Values from experiment

| compound | refractive index, measured |
|---|---|
| AlSi2HO6 (P-1, at 589 nm, greatest principal value) | 1.6 |
| BaAl2(SiO4)2 (C2/c, at 589 nm, least principal value) | 1.6 |
| KAlSi3O8 (P-1, at 589 nm, greatest principal value) | 1.5 |
| SbF3 (Ama2, powder, at 589 nm, middle principal value) | 1.6 |
| SrB2O4 (Pbcn, powder, at 589 nm, greatest principal value) | 1.7 |